Ce₃Al₁₁ has no band gap: it is a metal. The band gap in AlF₃ amounts to 11.0 eV. VNi₂Al has no band gap: it is a metal. For CeFe₂Al₁₀, the band gap is about 0.06 eV. UAl₂Si₂ is a metal, with no band gap. The band gap of LaAlGe is 0 eV, as it is metallic. Ca₄Al₂O₆Fe₂As₂ is a metal, with no band gap. YAl₂Si₂ has a band gap of 0 eV. It is a metal. Nb₂AlC is metallic, so its band gap is 0 eV. Al₂Pt is a metal, with no band gap.